Li6PS5Cl
Band-gap energy: 3.88 eV

Hg3Li
Band-gap energy: 0 eV

Li2Pt3B
Band-gap energy: 0 eV

lithium metavanadate (LiVO3)
Band-gap energy: 3.1 eV

Li2SnTeO6
Band-gap energy: 4.0 eV

Li4CdGe2S7
Band-gap energy: 3.6 eV

lithium carbonate
Band-gap energy: 7.5 eV

lithium fluoride (LiF)
Band-gap energy: 13.7 eV

lithium gallate
Band-gap energy: 5.6 eV

CaLiAu
Band-gap energy: 0 eV